| formula | unit cell, experimental |
|---|---|
| MoNO2F3 (C2/c, 200 K) | 16.4 Å³ per atom |
| CsN3 (I4/mcm) | a = 6.54 Å, c = 8.09 Å |
| KFe2Se3 (Cmcm, powder) | a = 9.36 Å, b = 11.55 Å, c = 5.63 Å |
| ScInCuNi (Fm-3m) | a = 6.3 Å |
| DyTiFe11 (I4/mmm, 200 K) | a = 8.49 Å, c = 4.78 Å |
| Ho2O2Se (P-3m1, 100 K) | c = 6.76 Å |
| Sr0.61Ba0.39Nb2O6 (P4bm, tetragonal tungsten bronze, ferroelectric, average structure, 300 K) | a = 12.48 Å, c = 7.88 Å |
| U3Cu3Sn4 (I-43d, cubic Y3Au3Sb4-type, 300 K) | a = 9.5 Å |